Reported measurements

EuAl2Ga2 (I4/mmm, by neutron diffraction, on a single crystal) by measurement -> Néel temperature 19.5 K
DyBi (Fm-3m, from the magnetic susceptibility, on a single crystal) by measurement -> Néel temperature 11 K
MnCuAs (Pnma, of the Mn moments, by resistivity and neutron diffraction, on a single crystal of Cu₀.₉₅MnAs, for Mn) by measurement -> Néel temperature 360 K
LiYbF4 (I41/a, by ac susceptibility, on a single crystal) by measurement -> Néel temperature 0.13 K
KCuF3 (P4/mbm, give or take 4, assigned tentatively to this polytype, by neutron diffraction, on a sample of two mixed polytypes) by measurement -> Néel temperature 22 K
DyAgGe (P-62m, by magnetisation, resistivity and heat capacity, on a single crystal) by measurement -> Néel temperature 14.5 K
Ba3NbFe3Si2O14 (P321, by neutron diffraction, on a single crystal) by measurement -> Néel temperature 27 K
CeRhGe3 (I4mm, from the heat capacity, on a polycrystal) by measurement -> Néel temperature 14.5 K
Ni2SiO4 (Pnma, roughly) by measurement -> Néel temperature 34 K
CaV2(PO5)2 (Fdd2, by specific heat, on a polycrystal) by measurement -> Néel temperature 1.5 K
Sm(FeGe)2 (I4/mmm, of the Sm moments, by magnetisation and heat capacity, on a single crystal, for Sm) by measurement -> Néel temperature 5.9 K
EuRh2As2 (I4/mmm, of the Eu moments, by magnetic susceptibility, on a single crystal, for Eu) by measurement -> Néel temperature 47 K
Fe2Si2Yb (I4/mmm, of the Yb moments, for Yb) by measurement -> Néel temperature 0.75 K
DyTiSi (P4/nmm, of the Dy moments, for Dy) by measurement -> Néel temperature 170 K
Be13Gd (Fm-3c, from the specific heat, on a single crystal) by measurement -> Néel temperature 25 K
Ho2Ni2Pb (Cmmm, of the Ho moments, from bulk measurements, for Ho) by measurement -> Néel temperature 7 K
C2RhU2 (I4/mmm, by specific heat and susceptibility, on a polycrystal) by measurement -> Néel temperature 21.6 K
Li2VSiO5 (P4/nmm, roughly, by heat capacity, on a polycrystal) by measurement -> Néel temperature 2.8 K
YbP (Fm-3m, by specific heat, on a single crystal) by measurement -> Néel temperature 0.53 K
Mn3Pt (Pm-3m) by measurement -> Néel temperature 475 K
Cu4O3 (I41/amd, roughly) by measurement -> Néel temperature 40 K
Ba3CoRu2O9 (P63/mmc) by measurement -> Néel temperature 93 K
Ce2Ni2Sn (Immm, of the Ce moments, by magnetisation and resistivity, for Ce) by measurement -> Néel temperature 4.7 K
HoSi2Ru2 (I4/mmm, of the Ho moments, by magnetic measurements, on a single crystal, for Ho) by measurement -> Néel temperature 18.6 K